Y₂AlGe₃ has no gap: it is a metal. MgGeP₂ is known to have a gap of 2.0 eV. Going from Ge₈Sb₂Te₁₁ to Na₂ZnGe₂S₆, the gap rises from 0.58 eV to 3.25 eV. EuGePt is a metallic conductor, and has no gap. The valence and conduction bands of Li₂CdGeS₄ are separated by 3.15 eV.